The band gap is 1.33 eV for GeS0.39Se0.61, 0 eV for Pd16S7, 1.25 eV for RuS1.90 and 1.73 eV for Hf3SeS5.